Band gap
- Ba₅Ta₄O₁₅: 3.9 eV
- Cu₂O: 2.1 eV
- Pb₂MoO₅: 4.25 eV
- Ba1.9Eu0.1MgSi2O7: 6.89 eV
- BaSn(PO₄)₂: 3.65 eV
- CeO₂: 3.2 eV